Some typical values of the band gap are 0 eV for PuRh3, 0 eV for CeRhSi2, 0 eV for CeRhSn, 0 eV for LaRh2, 0 eV for Ge10Lu5Rh4, 1.15 eV for RhAs2, 0 eV for Rh3Te4, 0 eV for La3Rh4Sn13, 0 eV for Rh and 0 eV for CeRhSn2.